Ce4Sb3 is a metallic conductor, and has no band gap. TlSbSe2's band gap is approximately 0.82 eV. For In0.14Ga0.86Sb, the band gap is around 0.55 eV. LaRu4Sb12 is a metallic conductor, and has no band gap. The band gap in KHgSb amounts to approximately 0.2 eV. What is the band gap of SrRu4Sb12? It has none, as it is a metal.